With a band gap of around 2.21 eV, K₃Ta₂AsS₁₁ is a semiconductor.

Eg(AlAs) = 2.16 eV.

CaNi₂As₂ is metallic, so its band gap is 0 eV.

Ga0.25Al0.75As's band gap is 2.0 eV.